- Ti0.0333Hf0.0333Ta0.0333Nb0.9 (Im-3m, calorimetric): Debye temperature (experimental) 253 K
- Re0.65Mo0.35 (P42/mnm, calorimetric): Debye temperature (experimental) 391.1 K
- BaCrFeAs2 (I4/mmm, ThCr2Si2 type tetragonal, Cr/Fe disordered, calorimetric): Debye temperature (experimental) 259 K
- SiO2 (P3121, elastic): Debye temperature (experimental) 563 K
- HfNbZr (Im-3m, calorimetric): Debye temperature (experimental) 175 K
- Zr (P63/mmc, polycrystal, elastic): Debye temperature (experimental) 280 K
- BiIO (P4/nmm, calorimetric): Debye temperature (experimental) 146 K
- Ir0.93Te2 (Pa-3, calorimetric): Debye temperature (experimental) 262 K